{"formula": "HoVO4 (I41/amd)", "source": "experimental", "unit cell": "a = 7.121 Å, c = 6.293 Å, 13.30 Å³ per atom"}